## SiNi (Pnma, polycrystal): Melting temperature of MnP-type NiSi at 12 ± 2 GPa, the triple point with the FeSi-type (B20) phase and the liquid where its melting curve ends (±100 K; the source takes 1275 K at ambient pressure)
Lab-measured results
value: 1550 K

## KTaO3 (Pm-3m, film, 9.3 nm): Ferroelectric Curie temperature (out-of-plane polarisation, point group 4mm) of a KTaO3 (001) film under 2.1% compressive biaxial in-plane strain; unstrained KTaO3 does not order
Lab-measured results
value: 475 K

## CrB2 (P6/mmm): Approximate temperature at which the ordered Cr moment of the incommensurate cycloidal antiferromagnetic state vanishes on heating (loss of the 001+ magnetic satellite)
Lab-measured results
value: 84 K

## Sn (I41/amd, powder): Temperature at which diamond-structure α-Sn begins to turn into β-tin on heating at ambient pressure (lower end of the observed 303-307 K onset range; not the equilibrium temperature)
Lab-measured results
value: 303 K

## GdBiPd (F-43m): Néel temperature (type-II antiferromagnetic order, zero field) of GdPd1-xPtxBi at x = 1, with all Pd replaced by Pt (GdPtBi), down from 12.8 K in GdPdBi; the source lists only the two end members
Lab-measured results
value: 9.2 K

## CrTe (P63/mmc): Curie temperature of bulk CrTe, below which the Cr spins order ferromagnetically (parallel)
Lab-measured results
value: 343 K

## KCrS2 (R-3m): Paramagnetic Curie (Curie-Weiss) temperature of KCrS2, not an ordering temperature; the positive sign means that ferromagnetic coupling within the Cr planes dominates
Lab-measured results
value: 112 K

## CsVI3 (P63/mmc): Néel temperature of CsVI3: antiferromagnetic order, with V spins antiparallel from one V plane to the next along the c-axis chains and in a 120° triangular arrangement within each plane (easy-plane type)
Lab-measured results
value: 34.8 K

## NaFeAs (P4/nmm, powder): Antiferromagnetic (spin-density-wave) ordering temperature of nominally stoichiometric NaFeAs, the reference without Na vacancies in a NaxFeAs series (x = 1, 0.9, 0.8)
Lab-measured results
value: 45 K

## TiH2 (Fm-3m): Critical temperature of the apparently second-order structural transition of titanium dihydride (TiH1.99) at ambient pressure: the cubic fluorite phase is stable above it and distorts to the tetragonal ZrH2-type (I4/mmm) phase on cooling below it
Lab-measured results
value: 310 K

## La(MnGe)2 (I4/mmm): Curie temperature (antiferromagnet to canted ferromagnet on cooling) of LaMn1.625Fe0.375Ge2, with 18.75% of the Mn replaced by Fe
Lab-measured results
value: 200 K

## LaMnO3 (R-3c, powder): Approximate Curie temperature below which the Mn spins order ferromagnetically (parallel) in cation-deficient La0.96Mn0.96O3, which stays rhombohedral R-3c at all temperatures
Lab-measured results
value: 200 K

## FeCo2Ge (Fm-3m, polycrystal): Ferromagnetic Curie temperature of Co2FeGe with 1 Co atom in 16 replaced by Mn (Co1.875Mn0.125FeGe); 981 K is listed without Mn
Lab-measured results
value: 1002 K

## BaTiO3 (Pm-3m, powder): Ferroelectric ordering (Curie) temperature of BaTiO3: first-order transition from cubic Pm-3m above to tetragonal P4mm below
Lab-measured results
value: 404 K

## EuO (Fm-3m, film, 1 nm): Ferromagnetic Curie temperature of a 1 nm thick EuO film, lowered from the bulk's 69 K
Lab-measured results
value: 32 K

## CsCoCl3 (P63/mmc): Temperature of the partial disordering transition within the antiferromagnetic state: below it ferrimagnetic Co planes are stacked antiferromagnetically along c, and above it one of the three sublattices in each plane loses its magnetization
Lab-measured results
value: 13.5 K

## Cr2CoO4 (Fd-3m, powder): Ferrimagnetic ordering (Curie) temperature of CoCr2O4 with 25% of the Co replaced by Mn, down from 97.9 K undoped
Lab-measured results
value: 88.7 K

## In2FeS4 (Fd-3m, powder): Curie-Weiss temperature of FeIn2S4 from data between 77 K and room temperature; negative means net antiferromagnetic exchange between Fe spins
Lab-measured results
value: -122 K

## BaTiO3 (Amm2, powder): Temperature of the transition from the orthorhombic ferroelectric to the tetragonal ferroelectric phase, on heating, of BaTiO3 with 5% of the Ba replaced by Pb; Pb lowers it from the 291 K measured for undoped BaTiO3 in the same work
Lab-measured results
value: 252 K

## Cr2CoO4 (Fd-3m, powder): Ferrimagnetic ordering (Curie) temperature of CoCr2O4 with 75% of the Co replaced by Mn, down from 97.9 K undoped
Lab-measured results
value: 58.8 K

## MnPt3 (Pm-3m, film, 73.4 nm): Curie temperature (paramagnetic to ferromagnetic on cooling) of a nominally 70 nm epitaxial MnPt3 film on MgO(001)
Lab-measured results
value: 344 K

## SrSnO3 (Pm-3m, powder): Temperature of the octahedral-tilt ordering transition in bulk SrSnO3: cubic Pm-3m is stable above it and tetragonal I4/mcm below it, down to 1062 K
Lab-measured results
value: 1295 K

## Ba3MnNb2O9 (P-3m1, polycrystal): Approximate spin-glass freezing temperature of the Mn spins with one Ba in three replaced by Sr (Ba2SrMnNb2O9); no long-range magnetic order is seen at 2 K, whereas undoped Ba3MnNb2O9 orders antiferromagnetically in two steps at 3.4 and 3.0 K
Lab-measured results
value: 3 K

## Te2Pd (P-3m1): Bulk superconducting transition temperature of PdTe2 under 2.5 GPa of hydrostatic pressure (1.64 K at ambient pressure)
Lab-measured results
value: 1.27 K